Sodium tetratungstate (Na2W4O13) exhibits a bandgap of 3.1 eV. BBO is an insulator. Its bandgap is 6.2 eV. What is the bandgap of lithium gallate? It is 5.6 eV. Cesium molybdenyl iodate (CsMoO3(IO3)) is known to have a bandgap of 3.1 eV. For K2La2Ti3O10, the bandgap is about 3.6 eV. For Sr3GeOSe4, the bandgap is around 3.52 eV. The conduction band of Sr2GaNbO6 lies 3.8 eV above its valence band. The valence and conduction bands of LuGG (Lu3Ga5O12) are separated by 5.53 eV. Bismuth manganese trioxide is a semiconductor with a bandgap of 0.9 eV. The valence and conduction bands of Sn3PO4F3 are separated by 4.31 eV.